Measured properties

| composition | value [%], measured |
|---|---|
| LaSe (Fm-3m, powder): Volume decrease of LaSe at the pressure-induced rock-salt (B1) to CsCl-type (B2) transition at 19 GPa, as a percentage of the B1 volume just before the transition (positive means the volume shrinks) | 10.5 |
| SiB3 (Imma, 100 K): Expansion of lattice constant a (about 8.4 Å) relative to undoped β-SiB3 when Ge replaces 19.4% of the Si atoms (not B); positive is longer | 0.16 |
| Ca2HN (Fd-3m, polycrystal, 873 K): Share of all hydride (deuteride) ions that sit on interstitial tetrahedral sites (48f) instead of their regular octahedral sites in stoichiometric cubic Ca2ND at 600 °C, from neutron diffraction. These are intrinsic anion Frenkel pairs, each interstitial leaving a hydrogen vacancy, not added hydrogen | 18.9 |
| InAs (F-43m): Volume collapse of InAs at its pressure-induced zinc-blende to rock-salt transition near 7 GPa (positive: the volume decreases) | 17 |